Experimental results

composition	unit cell (lab-measured)
Ag0.95Zn0.05 (Fm-3m)	a = 4.08 Å
Na2CuP2O7 (C2/c)	12.8 Å³ per atom